composition, source, value [× 10⁻¹¹ per Pa]
"SiC (F-43m, film, 295 K): piezoresistance coefficient π11 (relative change of the resistivity along [100] per unit of tensile stress along [100]; positive means that it rises) of a p-type single-crystal 3C-SiC film on Si(100), at room temperature", measured, 1.5